GdAl3(BO3)4 has a bandgap of 7.08 eV.

What is the bandgap of Ti2AlC? It has none, as it is a metal.

CuAlCl4 has a bandgap of about 4.39 eV.

Al3Nb is a metallic conductor, and has no bandgap.

What is the bandgap of Al23O27N5? It is 6.2 eV.

The accepted value for the bandgap of Ga0.25Al0.75As is 2.0 eV.